Mn0.5Cd0.5S possesses a band gap of 2.24 eV.

LaTmS3 is a semiconductor with a band gap of 1.6 eV.

For SrCdSiS4, E_g = 3.61 eV.

The band gap of PbGa4S7 is approximately 3.08 eV.

Consider Tl4SiS4, which has a band gap of 2.2 eV.

For K2Hg3Sn2S8, the band gap is 2.4 eV.